formula, source, unit cell
"C12H14Cl4N4O2Pt (P-1, 173 K)", experimental, 11.39 Å³ per atom
LaCrHO5 (P21/c), experimental, 13.08 Å³ per atom
PrMg (Pm-3m), experimental, "a = 3.877 Å, 29.14 Å³ per atom"
"H6C4S2N2O (P-1, 296 K)", experimental, 11.99 Å³ per atom
Mg0.880Fe0.106Si1.007O3 (Pnma), experimental, a = 4.931 Å
"C10H6Cl2CuI4N2 (P-1, 293 K)", experimental, 18.06 Å³ per atom
"Ag0.8Sb0.8Cd0.4S2 (C2/c, 295 K)", experimental, "a = 12.842 Å, c = 13.263 Å"
"H13C5SN2ClO2 (P21/m, 100 K)", experimental, 8.97 Å³ per atom
UOF4 (R3m), experimental, "a = 13.095 Å, c = 5.658 Å, 15.56 Å³ per atom"
"Ba3AlSe4Cl (Pnma, 296 K)", experimental, "a = 12.653 Å, b = 9.87 Å, c = 8.745 Å, 30.34 Å³ per atom"
Co5Fe4Ni (Im-3m), experimental, a = 2.843 Å
CaCuSi4O10 (P4/ncc), experimental, "a = 7.302 Å, c = 15.13 Å, 12.60 Å³ per atom"
YMnGe (Pnma), experimental, "a = 7.043 Å, b = 4.107 Å, c = 8.17 Å, 19.69 Å³ per atom"
La4Ni3O10 (Cmce), experimental, "a = 5.413 Å, b = 27.96 Å, c = 5.462 Å, 12.16 Å³ per atom"
"AlH4C4Br3N2 (C2/c, 123 K)", experimental, 15.39 Å³ per atom
CaZrO3 (Pm-3m), experimental, "a = 4.02 Å, 12.99 Å³ per atom"
"RbPr2CuS4 (Cmcm, 293 K)", experimental, a = 4.103 Å
"LuH3 (P-3c1, powder, trigonal, 300 K)", experimental, "a = 6.173 Å, c = 6.424 Å"
Ta5GeB2 (I4/mcm), experimental, "a = 6.239 Å, c = 11.578 Å"
"C2NSCl2F (P212121, 193 K)", experimental, "a = 5.933 Å, b = 8.387 Å, c = 11.57 Å, 20.56 Å³ per atom"
USnPt (F-43m), experimental, "a = 6.617 Å, 24.14 Å³ per atom"
NaScO2 (R-3m), experimental, "a = 3.166 Å, c = 16.27 Å, 11.77 Å³ per atom"
"Mg0.5Ni1.5SiO4 (Pnma, 295 K)", experimental, a = 10.156 Å
"CsSi (P-43n, 293 K)", experimental, "a = 13.51 Å, 38.53 Å³ per atom"
TiCo0.1Ni0.9O3 (R-3), experimental, "a = 5.031 Å, c = 13.821 Å"
"CsTbCdTe3 (Cmcm, 293 K)", experimental, "a = 4.496 Å, b = 16.779 Å, c = 11.78 Å, 37.03 Å³ per atom"
KSrVO4 (Pnma), experimental, "a = 7.4 Å, b = 5.812 Å, c = 9.961 Å, 15.30 Å³ per atom"
K1.06NbTe2 (P-6m2), experimental, a = 3.666 Å
Ho3Pd1.90In4 (P-6), experimental, "a = 7.682 Å, c = 3.82 Å"
TlH6N3O12 (R-3), experimental, "a = 11.821 Å, c = 10.889 Å, 9.98 Å³ per atom"
"C3H7O2N (P212121, 100 K)", experimental, "a = 5.773 Å, b = 5.952 Å, c = 12.246 Å, 8.09 Å³ per atom"
LaIrP (I41md), experimental, "a = 4.149 Å, c = 14.278 Å"